The gap in Ge3Bi2Te6 amounts to 0.24 eV.

Ba3Ge2O4Te3 is a semiconductor whose gap is about 2.08 eV.

Cd0.2945Hg0.7055Te is a narrow-gap material whose gap is around 0.22 eV.

$E_g$(AgTe) = 0.73 eV.

The gap of Hg3In2Te6 is 0.72 eV.

For Cs2Cd3Te4, $E_g$ = 2.45 eV.